Forbidden gap
- cobalt(II) iodate: 3.7 eV
- CoU₆: 0 eV
- cobalt monoboride: 0 eV
- UCo₂Zn₂₀: 0 eV
- CoLa₃: 0 eV
- cobalt ditelluride (CoTe₂): 0 eV